GeS0.15Se0.85 is known to have a band gap of 1.21 eV. Sr0.25Pb1.75GeSe4 is a semiconductor whose band gap is about 1.45 eV.